Experimental results

In the laboratory, Zr2Ni0.4Fe0.6 (I4/mcm) shows a unit cell of a = 6.445 Å, c = 5.457 Å.
According to lab measurements, LaRu2 (Fd-3m) has a unit cell of a = 7.763 Å, 19.49 Å³ per atom.
According to lab measurements, Sn0.5In0.5Bi2Te4 (R-3m, GeAs2Te4 structure type, septuple layers, 300 K) has a unit cell of a = 4.39 Å, c = 41.242 Å.
According to lab measurements, Zr4Mn3Ni5 (Fd-3m) has a unit cell of a = 7.037 Å.
In the laboratory, Co2B (I4/mcm, powder, 295 K) shows a unit cell of a = 5.006 Å.
According to lab measurements, Y3Fe5O12 (Ia-3d, powder, cubic garnet) has a unit cell of a = 12.375 Å.
According to lab measurements, TiPd (Pmma, powder) has a unit cell of c = 4.86 Å.
In the laboratory, DyCoH8C6N6O4 (Cmcm, 300 K) shows a unit cell of a = 7.315 Å, b = 12.682 Å, c = 13.546 Å, 12.08 Å³ per atom.
In the laboratory, CuC6O2N6H4 (P21/m, 120 K) shows a unit cell of 11.82 Å³ per atom.
According to lab measurements, CaNiGe (P4/nmm) has a unit cell of a = 4.193 Å, c = 6.626 Å.
In the laboratory, LuPb2 (I4/mmm) shows a unit cell of a = 3.706 Å, c = 13.12 Å, 30.03 Å³ per atom.
In the laboratory, La2GeI2 (R-3m) shows a unit cell of a = 4.465 Å, c = 32.591 Å, 37.51 Å³ per atom.
According to lab measurements, Ge0.236Sn0.724Mn0.040Te (Fm-3m, cubic rock salt, 300 K) has a unit cell of a = 6.198 Å.
According to lab measurements, CuAl2O4 (Fd-3m, powder) has a unit cell of a = 8.082 Å.
In the laboratory, NbMo (Im-3m) shows a unit cell of a = 3.22 Å.
According to lab measurements, BaCINO (Pnma, powder, 298 K) has a unit cell of a = 8.545 Å, b = 4.746 Å, c = 11.601 Å.
According to lab measurements, H5PbC2SN6Cl (P21/c, 296 K) has a unit cell of 12.27 Å³ per atom.
In the laboratory, LiNb3O8 (P21/c, powder) shows a unit cell of b = 5.031 Å.
According to lab measurements, MgCr2O4 (Fd-3m, powder) has a unit cell of a = 8.328 Å.
According to lab measurements, KLi3Zr2Si12O30 (P6/mcc) has a unit cell of a = 10.124 Å, c = 14.32 Å, 13.24 Å³ per atom.
According to lab measurements, CePO4 (P21/c) has a unit cell of 12.37 Å³ per atom.
In the laboratory, ZrGeTe4 (Cmc21, orthorhombic layered) shows a unit cell of a = 3.986 Å, b = 15.95 Å, c = 11.021 Å.
In the laboratory, US2O9 (P-1) shows a unit cell of a = 6.478 Å, b = 6.842 Å, c = 8.001 Å.
According to lab measurements, Pd2.752Au0.380Sn0.868 (Pm-3m) has a unit cell of a = 3.984 Å.
In the laboratory, NbSb2 (C2/m, ceramic, monoclinic marcasite-type, 300 K) shows a unit cell of a = 10.23 Å, b = 3.63 Å.
According to lab measurements, Ga0.95Fe0.05As (F-43m, film) has a unit cell of a = 5.656 Å.
According to lab measurements, NbMnGa (P63/mmc) has a unit cell of c = 8.145 Å.
In the laboratory, C8H18N4O6 (P21/c, 250 K) shows a unit cell of a = 7.84 Å, b = 6.46 Å, c = 13.77 Å.
According to lab measurements, Co0.75Mn0.25B (Pnma) has a unit cell of a = 5.39 Å, b = 3 Å, c = 4.01 Å.
In the laboratory, LaC2 (I4/mmm) shows a unit cell of a = 3.934 Å, c = 6.572 Å, 16.95 Å³ per atom.
According to lab measurements, ZnSnN2 (Pna21, film) has a unit cell of c = 5.458 Å.
According to lab measurements, LaPt2 (Fd-3m) has a unit cell of a = 7.781 Å, 19.63 Å³ per atom.